Sb₄Cl₂O₅
Band gap: 3.4 eV

K₂PdCl₄
Band gap: 1.83 eV

PbBiO₂Cl
Band gap: 2.55 eV

Cu(OH)Cl
Band gap: 2.4 eV

CsSnCl2.7Br0.3
Band gap: 2.71 eV

Re₆Se₈Cl₂
Band gap: 1.58 eV